For Mn3AlN, the band gap is zero.

LaCo2AsN has no band gap: it is a metal.